CeZn
Band gap: 0 eV

Ce3Sb4Au3
Band gap: 0.07 eV

CeV2BiO8
Band gap: 1.69 eV

CeNiGe3
Band gap: 0 eV

cerium antimonide
Band gap: 0 eV

CeNi2Sn2
Band gap: 0 eV